BaZnSnS4's band gap is about 3.25 eV. Consider BaHf0.057Zr0.943S3, which has a band gap of approximately 1.87 eV. The valence and conduction bands of BaHgSe2 are separated by 1.56 eV. The band gap of BaRu2As2 is 0 eV, as it is metallic. How wide is the band gap in BaNbO2N? It's about 1.7 eV. For Ba8Al2IrO14, E_g = 0.7 eV.